Band-gap energy
- Pb₃MgNb₂O₉: 3.41 eV
- MgGeO₃: 5.68 eV
- CsSc(SeO₃)₂: 5.2 eV
- SmFeO₃: 2.06 eV